Experiments find that LaNiAsO (P4/nmm, polycrystal, 300 K) has a resistivity of 310 μΩ cm.
Experiments find that Mo (Im-3m, 273 K) has a resistivity of 5.02 μΩ cm.
Experiment gives V2AlC (P63/mmc, 295 K) a resistivity of 26 μΩ cm.
Experiments find that RuO2 (P42/mnm, rutile, 295 K) has a resistivity of 35 μΩ cm.
Experiments find that EuFe2As2 (I4/mmm, tetragonal ThCr2Si2-type, in the basal plane, 300 K) has a resistivity of 410 μΩ cm.
Experiment gives Ti2GeC (P63/mmc, film, 295 K) a resistivity of 30 μΩ cm.
Experiment gives WSi2 (I4/mmm, alpha, tetragonal MoSi2-type, along c, 300 K) a resistivity of 11.2 μΩ cm.
Experiments find that Ba2Y(CuO2)4 (Cmmm, along c, 300 K) has a resistivity of 400 μΩ cm.
Experiment gives PtSi (Pnma, film, 295 K) a resistivity of 31 μΩ cm.
Experiments find that Cd2Os2O7 (Fd-3m, pyrochlore, 295 K) has a resistivity of 750 μΩ cm.
Experiments find that CeSn3 (Pm-3m, 300 K) has a resistivity of 35 μΩ cm.
Experiments find that RbNi2Se2 (I4/mmm, in the basal plane, 300 K) has a resistivity of 92.1 μΩ cm.
Experiments find that Cs (Im-3m, polycrystal, 293 K) has a resistivity of 20.5 μΩ cm.
Experiment gives Hf1.95V0.06Ge0.99 (I4/mcm, 293 K) a resistivity of 100 μΩ cm.
Experiment gives AlNi3 (Pm-3m, 295 K) a resistivity of 32.59 μΩ cm.
Experiments find that Ni3Si (Pm-3m, 295 K) has a resistivity of 90 μΩ cm.
Experiment gives Ti (P63/mmc, 293 K) a resistivity of 42 μΩ cm.
Experiment gives PtCoO2 (R-3m, in the basal plane, 295 K) a resistivity of 1.82 μΩ cm.
Experiments find that TlBi2 (P6/mmm, ceramic, hexagonal AlB2-type, 300 K) has a resistivity of 103.7 μΩ cm.
Experiments find that YbRh2Pb (I4/mmm, tetragonally distorted Heusler, 300 K) has a resistivity of 16 μΩ cm.
Experiment gives SnPt3 (Pm-3m, film, 60 nm, 295 K) a resistivity of 162 μΩ cm.
Experiments find that Ru (P63/mmc, hcp, in the basal plane, 300 K) has a resistivity of 7.62 μΩ cm.
Experiments find that FePd (P4/mmm, film, 31 nm, in the basal plane, 270 K) has a resistivity of 18 μΩ cm.
Experiments find that HfC0.967 (Fm-3m, 293 K) has a resistivity of 24.6 μΩ cm.
Experiments find that Ti2Te2P (R-3m, rhombohedral tetradymite type, in the basal plane, 300 K) has a resistivity of 114 μΩ cm.
Experiments find that Pr(Sb3Ru)4 (Im-3, 300 K) has a resistivity of 578 μΩ cm.
Experiments find that UCuPO (P4/nmm, in the basal plane, 299 K) has a resistivity of 745 μΩ cm.
Experiment gives SrTi0.17V0.83O3 (Pm-3m, 16 nm, 300 K) a resistivity of 233 μΩ cm.
Experiments find that InNi3 (P63/mmc, film, 90 nm, in the basal plane, 300 K) has a resistivity of 201 μΩ cm.
Experiment gives SrRuO3 (Pnma, orthorhombic distorted perovskite, 300 K) a resistivity of 150 μΩ cm.
Experiments find that FeSn (P6/mmm, in the basal plane, 295 K) has a resistivity of 175 μΩ cm.
Experiments find that Ba(FeAs)2 (I4/mmm, in the basal plane, 295 K) has a resistivity of 500 μΩ cm.